Experimental results

[experimental] FeGe (C2/m): unit cell = a = 11.84 Å, b = 3.94 Å, c = 4.93 Å
[experimental] Ba3Te2O9 (P63/mmc): unit cell = a = 5.86 Å, c = 14.3 Å, 15.2 Å³ per atom
[experimental] Mg0.7Cd0.3CO3 (R-3c): unit cell = a = 4.73 Å, c = 15.46 Å
[experimental] C18H8F6N2O2 (Iba2, 100 K): unit cell = a = 28.21 Å
[experimental] Tb2Rh3Ga (R-3m, polycrystal): unit cell = a = 5.57 Å
[experimental] NdMn2O5 (Pbam, 293 K): unit cell = a = 7.47 Å, b = 8.59 Å, c = 5.68 Å, 11.4 Å³ per atom
[experimental] Nb3Se4 (P63/m): unit cell = a = 10.01 Å, c = 3.47 Å, 21.5 Å³ per atom
[experimental] LuTiSi (P4/nmm, powder): unit cell = a = 3.97 Å
[experimental] CsCuP3H8O13 (P-1): unit cell = 11.7 Å³ per atom
[experimental] EuFeO3 (Pnma, powder, 295 K): unit cell = a = 5.59 Å, b = 7.69 Å, c = 5.38 Å
[experimental] C7H15ClN2O4 (P1, 293 K): unit cell = 8.6 Å³ per atom
[experimental] LaTaO4 (Cmc21): unit cell = a = 3.93 Å, b = 14.79 Å, c = 5.62 Å, 13.6 Å³ per atom